| Compound | $E_g$ (eV) |
|---|---|
| Zr₃Tl | 0 |
| Bi₂Zr₂O₇ | 2.27 |